LaBi2ClO4 has a band gap of 2.79 eV. RhTeCl has a 0.7 eV band gap.